What is the band gap of NiMn? It has none, as it is a metal.

The conduction band of Zn0.9Mn0.1Ga2Se4 lies around 2.34 eV above its valence band.